| Material | $E_g$ (eV) |
|---|---|
| Ba₂ScTaO₆ | 4.66 |
| BaPt₂Sb₂ | 0 |
| BaGa₂Sb₂ | 0.35 |
| Ba₂ZnCu₂(SeO)₂ | 2.22 |
| BaY₂NiO₅ | 2.3 |
| BaBrI | 5.58 |